Table 4. Bandgap of some solids
Material	Eg (eV)
strontium pyroniobate	3.9
Sr3.00N0.97O0.050Bi1.060	0.89
SrFe4Sb12	0
SrFe2P2	0
strontium magnesium molybdenum oxide	2.7
Sr(RuO3)2	0.4